The gap in CuAlSe₂ amounts to 2.67 eV.

Ba₂ThCu₂S₅ is a semiconductor whose gap is 1.86 eV.

LaOCuSe exhibits a gap of 2.8 eV.

The gap of CuSe₂Cl is around 1.45 eV.